Cs2Sn2Br3I3 possesses a band gap of 1.56 eV. Ce3Br(SiS4)2 (E_g = 2.82 eV) is a semiconductor.